Li₂CdGeS₄
Energy gap: 3.15 eV

CdAg₂(PS₃)₂
Energy gap: 2.49 eV

Cd0.2945Hg0.7055Te
Energy gap: 0.22 eV

Hg0.316Cd0.684Se
Energy gap: 1.03 eV